Band gap
- Li2CdGeSe4: 2.5 eV
- Mg2Ge0.8Si0.2: 0.71 eV
- Si0.096Ge0.882Sn0.022: 0.74 eV
- V5Ge3: 0 eV
- PGO (Pb5Ge3O11): 3.2 eV
- Ca3Al2Ge3O12: 6.0 eV